Table 3. Band gap of some solids
Material	E_g (eV)
Ge3Bi2Te6	0.24
BeTe	2.8
Ce2Te3	1.2
Cd0.9432Zn0.0568Te	1.55
PbBi0.4Sb1.6Te4	0.16
InTe	0.22
Rh3Te4	0
GeTe	0.7
Cd3In2Te6	1.16
Ag2Mo3Te3O16	2.85